The bandgap is 0 eV for Ti₂InC and 0 eV for TiAs.